- CdSe (P63mc): Lowest CdSe mole fraction of the range in which as-grown CdSe-CdTe mixed crystals have the wurtzite structure as Te replaces Se (that is, up to 35% of Se replaced); zincblende is found at CdSe fractions of 0.45 and below: value (measured) 0.65 mole fraction CdSe